{"formula": "V2Ge0.5As0.5C (P63/mmc, 293 K)", "source": "experimental", "unit cell": "a = 3.06 Å, c = 11.784 Å"}
{"formula": "KSmS2 (R-3m)", "source": "experimental", "unit cell": "c = 21.888 Å"}
{"formula": "GdScSi (I4/mmm, powder)", "source": "experimental", "unit cell": "a = 4.234 Å, c = 15.443 Å"}
{"formula": "Nd3Sb5O12 (I-43m)", "source": "experimental", "unit cell": "a = 11.036 Å, 16.80 Å³ per atom"}
{"formula": "WTe2 (Pmn21, powder, orthorhombic Td)", "source": "experimental", "unit cell": "c = 14.054 Å"}
{"formula": "LiCoF4 (P21/c, powder, 170 K)", "source": "experimental", "unit cell": "a = 5.435 Å, b = 4.653 Å, c = 5.539 Å"}
{"formula": "TaO (Fm-3m)", "source": "experimental", "unit cell": "a = 4.422 Å, 10.81 Å³ per atom"}
{"formula": "Er2InRu (P4/mmm, 293 K)", "source": "experimental", "unit cell": "a = 3.449 Å, c = 7.511 Å, 22.33 Å³ per atom"}